SnC2(SN)2 exhibits a bandgap of approximately 3.37 eV.

YbNi2B2C is a metal (Eg = 0 eV).